Take the bandgap of PbBr2 to be 4.23 eV. Pb7Bi4Se13 exhibits a bandgap of about 0.29 eV. Take the bandgap of Pb3O4 to be approximately 2.14 eV. PbTa4O11 is a wide-gap material with a bandgap of 3.8 eV. The bandgap of SnTe(PbSe)4 (0.14 eV) is narrower than that of Pb3Se2Br2 (1.48 eV). La2PbSe4 possesses a bandgap of approximately 1.26 eV. The conduction band of RbPb2Br5 lies 3.51 eV above its valence band. Pb0.1Cd0.9I2 possesses a bandgap of approximately 2.96 eV. Take the bandgap of PbTe0.6Se0.35S0.05 to be about 0.31 eV.